E_g(Ge2SeS) = 1.28 eV. AgMo6S8 is a metal, with no band gap.